| Crystal | Band gap (eV) |
|---|---|
| LaIrP | 0 |
| TiIrSb | 2.4 |
| Ir3La7 | 0 |
| Y2Ir2O7 | 0.4 |
| TaIrGe | 1.64 |
| IrSn2 | 0 |